Reported measurements

- C5H10O3N2 (P212121, 50 K): unit cell (experimental) a = 7.46 Å, b = 9.49 Å, c = 9.73 Å, 8.6 Å³ per atom
- SmCoO3 (Pnma, powder, 300 K): unit cell (experimental) a = 5.35 Å, b = 7.5 Å, c = 5.29 Å
- GaP2H10C6NO7 (P21/c, 120 K): unit cell (experimental) 9.7 Å³ per atom
- In2Ni3Se2 (R-3m, powder, 295 K): unit cell (experimental) a = 5.43 Å, c = 14.24 Å
- ThCl3O8 (P-1, 298 K): unit cell (experimental) 23.8 Å³ per atom
- BaCdO2 (Pnma): unit cell (experimental) a = 6.17 Å, b = 3.66 Å, c = 11.95 Å, 16.9 Å³ per atom
- ScCoSi (Pnma, powder): unit cell (experimental) a = 6.4 Å
- Cs2AgAuCl6 (Fm-3m): unit cell (experimental) a = 10.45 Å, 28.5 Å³ per atom
- NdMg2 (Fd-3m): unit cell (experimental) a = 8.66 Å, 27.1 Å³ per atom
- SmH9C5N2O8 (C2221, 293 K): unit cell (experimental) a = 6.77 Å, b = 18.72 Å, c = 8.57 Å, 10.9 Å³ per atom
- Nb0.7Ta0.3S2 (R3m, 3-layer polytype): unit cell (experimental) a = 3.33 Å, c = 17.89 Å
- NdSe (Fm-3m): unit cell (experimental) a = 5.88 Å, 25.4 Å³ per atom
- La2Fe2O3S2 (I4/mmm, powder, tetragonal layered oxychalcogenide, 290 K): unit cell (experimental) a = 4.05 Å, c = 17.9 Å
- Co (P4132, nanostructure, 295 K): unit cell (experimental) a = 6.1 Å
- Zn4B6SO12 (I-43m, 260 K): unit cell (experimental) a = 7.64 Å, 9.7 Å³ per atom
- Ce0.86Mn7.14O12 (C2/m, 90 K): unit cell (experimental) b = 7.35 Å
- Sc(Al2Fe)4 (I4/mmm, 8 K): unit cell (experimental) a = 8.62 Å, c = 5.01 Å
- GaFeO3 (Pna21, 295 K): unit cell (experimental) a = 5.08 Å, b = 8.73 Å, c = 9.38 Å
- K2NaSc0.987Mn0.013F6 (Fm-3m): unit cell (experimental) a = 8.48 Å
- ZrBr3 (P63/mcm, powder): unit cell (experimental) a = 6.75 Å, c = 6.31 Å
- Ba2LiOsO6 (Fm-3m, powder): unit cell (experimental) a = 8.1 Å
- PC4S4N4Cl2F6 (C2/c, 293 K): unit cell (experimental) 17.2 Å³ per atom
- Ir0.88Co0.12O2 (P42/mnm, film): unit cell (experimental) a = 4.46 Å, c = 3.1 Å
- SmMn2SiGe (I4/mmm, tetragonal ThCr2Si2-type, 300 K): unit cell (experimental) a = 4.01 Å, c = 10.7 Å
- Ba3Sn5 (Cmcm): unit cell (experimental) a = 10.99 Å, b = 8.99 Å, c = 11.18 Å
- CsAsF6 (R-3): unit cell (experimental) c = 8.05 Å
- C3H3I (P-1, 173 K): unit cell (experimental) 13.8 Å³ per atom
- C4H6NO (P21/c, 120 K): unit cell (experimental) 8.4 Å³ per atom
- H5BrNO (P21/c, 223 K): unit cell (experimental) 10.5 Å³ per atom
- C8H9BrN2O (P21, 296 K): unit cell (experimental) 10.5 Å³ per atom
- Cr0.089Mo0.911 (Im-3m): unit cell (experimental) a = 3.13 Å
- MnS (Fm-3m, rock salt): unit cell (experimental) a = 5.22 Å